BaZr0.84Fe0.16O3 is known to have a band gap of 3.0 eV.

Zirconium monogermanide is a metal ($E_g$ = 0 eV).

Take the band gap of SnZrSe3 to be around 1.07 eV.

What is the band gap of ZrRhSi? It has none, as it is a metal.

Zr2.86N3.52O0.48 exhibits a band gap of around 1.75 eV.

The band gap of zirconium(IV) selenide is around 1.2 eV.

CsCuZrS3 exhibits a band gap of 1.42 eV.

Zr4Rh2O is a metal, with no band gap.

How wide is the band gap in zirconium triselenide (ZrSe3)? It's approximately 1.1 eV.

The band gap of BaHf0.45Zr0.55S3 is 1.88 eV.